The band-gap energy is 4.54 eV for RbNdTa2O7, 0 eV for Ta3Pt, 0 eV for Ta4AlC3, 0 eV for Ta3PbS6, 3.35 eV for Cd2Ta2O7, 1.92 eV for RbTaGeS5, 2.6 eV for Tl3TaS4, 4.09 eV for LiNb0.3Ta0.7O3, 0 eV for CrTa3S6 and 0 eV for Ta5Ge3.